Energy gap
- Cu2ZnSnSe4: 1.0 eV
- ScCuS2: 2.05 eV
- CuBi(PSe3)2: 1.2 eV
- Cu4SnS4: 0.92 eV
- Cu5Zn8: 0 eV
- CuGaTe2: 1.23 eV